TaV2 is a metallic conductor, and has no band gap. PbTaSe2 is a metal ($E_g$ = 0 eV). Consider PbTa4O11, which has a band gap of approximately 3.8 eV. TaNi2Al has no band gap: it is a metal. Ta4Pd3Te16 has no band gap: it is a metal. The band gap is 4.7 eV in strontium yttrium tantalate, against 0.78 eV in TlTaS3. Ti75Ta25 is a metallic conductor, and has no band gap. The band gap of tantalum ditelluride is 0 eV, as it is metallic. Tantalum diboride is metallic, so its band gap is 0 eV.